Mg₃As₂ possesses a band gap of 2.6 eV. For AgHgAsS₃, the band gap is 1.9 eV. Cs₂SnAs₂Se₉'s band gap is 1.45 eV. K₂Cr₃As₃ is a metallic conductor, and has no band gap. For EuAuAs, the band gap is zero. Another example is KSnAs, with a band gap of about 0.65 eV. How wide is the band gap in Ba₂As₂Se₅? It's about 1.45 eV. YbNi₄As₂ is a metal, with no band gap. The band gap of AsPd₅ is 0 eV, as it is metallic. UAsTe is metallic, so its band gap is 0 eV.